TaAgSe2O7's bandgap is about 3.55 eV. Zn0.97Cd0.03Se possesses a bandgap of 2.66 eV.